SmFeO3 possesses a band gap of 2.06 eV.

For TlFeTe2, Eg = 0.42 eV.

FeAsS and Sr3Fe2Cl2O5 have band gaps of 0.78 and 2.2 eV, respectively.

Fe3Sc2Si5 has no band gap: it is a metal.

Ca3Fe2Cl2O5 is a semiconductor whose band gap is around 2.08 eV.

FePS is a narrow-gap material whose band gap is around 0.25 eV.

UFe2Si2 has no band gap: it is a metal.

What is the band gap of FeCr2O4? It is approximately 2.5 eV.

FeS is a narrow-gap material whose band gap is 0.1 eV.